Table 1. Forbidden gap of some solids
Material	$E_g$ (eV)
gadolinium gallium garnet (Gd3Ga5O12)	5.7
PrMnO3	1.0
C8H22N2O20	4.01
TiSnO3	1.82
In2O3(ZnO)3	2.6
Zr4Rh2O	0